K2Cu2ThS4 possesses a band gap of 2.17 eV. E_g(ThO2) = 5.75 eV. Th is metallic, so its band gap is 0 eV. The band gap of Th3Al2 is 0 eV, as it is metallic.